Table 7. Band gap of some solids
Material	$E_g$ (eV)
Ni0.5Zn0.5Fe2O4	2.02
Lu0.5Yb0.5VO4	3.66
Sr0.98Ba0.02SnO3	3.97
potassium calcium niobate (KCa2Nb3O10)	3.5
chromium niobate	2.39
samarium dititanate	3.5
Dy4Ti(SeO)4	0.31
Rb2Ba(MoO4)2	4.4
Sr5Nb4O15	4.04
NdCuO2	3.14